Measured properties

[measured] Ag2SO4 (Fddd, 298.15 K): formation enthalpy = -716 kJ/mol
[measured] CaSi2 (R-3m, give or take 0.017, at 298 K, from vapour pressures by Knudsen effusion): formation enthalpy = -113 kJ/mol
[measured] KI (Fm-3m): formation enthalpy = -328 kJ/mol
[measured] Mo1.096Pt0.904 (Pmma, 298.15 K): formation enthalpy = -55 kJ/mol
[measured] YIr2 (Fd-3m, powder): formation enthalpy = -178 kJ/mol
[measured] ZrCl4 (P2/c, powder): formation enthalpy = -982 kJ/mol
[measured] ScAs (Fm-3m, 298 K): formation enthalpy = -268 kJ/mol
[measured] KMgPH12O10 (Pmn21, at 298 K): formation enthalpy = -3720 kJ/mol
[measured] MnS (Fm-3m, 298 K): formation enthalpy = -213 kJ/mol
[measured] GeO2 (P3221, powder, 298 K): formation enthalpy = -555 kJ/mol
[measured] NiYb (Pnma): formation enthalpy = -56 kJ/mol
[measured] PaCl5 (C2/c, give or take 0.026, at 298 K, from enthalpies of solution): formation enthalpy = -1140 kJ/mol
[measured] RbClO4 (Pnma, at 298 K): formation enthalpy = -437 kJ/mol
[measured] Bi2WO6 (Pca21): formation enthalpy = -1440 kJ/mol
[measured] FeBr2 (P-3m1, at 298 K, from enthalpies of reaction): formation enthalpy = -246 kJ/mol
[measured] NiSe2 (Pa-3, 298 K): formation enthalpy = -109 kJ/mol